Laboratory data

- AlSnBO4 (Pnma, powder): unit cell (experimental) a = 7.19 Å
- NaTbP4O12 (P21/c, 296 K): unit cell (experimental) 12.7 Å³ per atom
- TcO2 (P21/c, powder, 298 K): unit cell (experimental) a = 5.69 Å, b = 4.76 Å, c = 5.52 Å
- C2H9N4O4P (Cc, 293 K): unit cell (experimental) a = 6.7 Å, b = 6.84 Å, c = 16.35 Å
- Na5Tm(WO4)4 (I41/a, 300 K): unit cell (experimental) a = 11.4 Å, c = 11.3 Å
- Ti1.026Al0.922Fe0.052 (P4/mmm): unit cell (experimental) c = 4.07 Å
- KBF4 (Pnma): unit cell (experimental) a = 8.66 Å, b = 5.48 Å, c = 7.03 Å, 13.9 Å³ per atom
- C9H6F2IN (P-1, 296 K): unit cell (experimental) 12.5 Å³ per atom
- K3AsO4 (Cccm): unit cell (experimental) a = 10.6 Å, b = 11.35 Å, c = 16.94 Å, 15.9 Å³ per atom
- TbH2 (Fm-3m): unit cell (experimental) a = 5.25 Å
- NaRh2O4 (Pnma): unit cell (experimental) a = 9 Å, b = 3.05 Å, c = 10.73 Å, 10.5 Å³ per atom
- YSeF (P21/m): unit cell (experimental) a = 9.96 Å